The forbidden gap of dinickel silicide (Ni₂Si) is 0 eV, as it is metallic. Take the forbidden gap of Tl₂SiS₃ to be 2.6 eV. For Si₆O₃H₆, E_g = 2.6 eV. E_g(cadmium metasilicate) = 5.1 eV. The accepted value for the forbidden gap of Sr₂SiS₄ is around 4.35 eV. Si₃(BiO₃)₄'s forbidden gap is approximately 4.35 eV. Platinum monosilicide has a forbidden gap of 0 eV. It is a metal. Consider Al₂SiO₅, which has a forbidden gap of about 9.4 eV. With a forbidden gap of 2.38 eV, Ce₄Si₃S₁₂ is a semiconductor. What is the forbidden gap of CePd₂Si₂? It has none, as it is a metal.